Experimental results

SmGa4Co (Cmcm, 293 K) was studied experimentally, and its unit cell equals a = 4.125 Å, b = 15.608 Å, c = 6.456 Å, 17.32 Å³ per atom. MgIn2S4 (Fd-3m) was studied experimentally, and its unit cell equals a = 10.687 Å.